Ca2ZnSi2O7 (P-421m) by measurement -> unit cell a = 7.846 Å, c = 5 Å, 12.82 Å³ per atom
ReB3 (P-6m2, powder, hexagonal, puckered boron layers linked by B2 dumbbells, 300 K) by measurement -> unit cell a = 2.917 Å, c = 4.581 Å
Ga3Pd5 (Pbam) by measurement -> unit cell a = 5.42 Å, b = 10.51 Å, c = 4.03 Å, 14.35 Å³ per atom
Si0.5Ge0.5 (Ia-3) by measurement -> unit cell a = 6.782 Å
LaRh3B2 (P6/mmm, hexagonal kagome-layered structure) by measurement -> unit cell a = 5.486 Å, c = 3.136 Å
Cs4Au6S5 (P31m) by measurement -> unit cell a = 10.243 Å
Sr2CoWO6 (P21/c, powder, 2 K) by measurement -> unit cell b = 5.588 Å
ThRu2 (Fd-3m) by measurement -> unit cell a = 7.652 Å, 18.67 Å³ per atom
VSe (P63/mmc) by measurement -> unit cell a = 3.58 Å, c = 5.977 Å, 16.59 Å³ per atom
LaZn2 (Imma) by measurement -> unit cell a = 4.677 Å, b = 7.615 Å, c = 7.749 Å, 23.00 Å³ per atom
Na3MoClO4 (P4/nmm, 296 K) by measurement -> unit cell a = 7.494 Å, c = 5.341 Å, 16.66 Å³ per atom
Co1.4Ni0.6Zn11 (I-43m, 293 K) by measurement -> unit cell a = 8.978 Å
NdPdSn (Pnma, polycrystal) by measurement -> unit cell c = 7.951 Å
Cs2SnP2Se6 (P21/c, 293 K) by measurement -> unit cell 32.97 Å³ per atom
Co0.6Cr0.6Fe0.6Mn0.6Ni0.6O4 (Fd-3m, ceramic, spinel) by measurement -> unit cell a = 8.348 Å
HgBC4N4 (Pbcm) by measurement -> unit cell a = 5.689 Å, b = 32.809 Å, c = 7.445 Å, 17.37 Å³ per atom
LaNi2Si2 (I4/mmm, polycrystal) by measurement -> unit cell a = 4.112 Å, c = 9.712 Å
ErAgGe (P-62m) by measurement -> unit cell a = 7.063 Å, c = 4.169 Å
Ta0.5Ti0.5B2 (P6/mmm) by measurement -> unit cell a = 3.05 Å, c = 3.246 Å
C4H5O2N3 (P21/c, 290 K) by measurement -> unit cell 10.50 Å³ per atom
H8C6N2O (P21/c, 293 K) by measurement -> unit cell 9.62 Å³ per atom
Mn2As (P4/nmm) by measurement -> unit cell a = 3.769 Å, c = 6.278 Å, 14.86 Å³ per atom
Ti3N1.29 (R-3m) by measurement -> unit cell a = 2.981 Å, c = 21.664 Å
ScN (Fm-3m, rock salt) by measurement -> unit cell a = 4.5 Å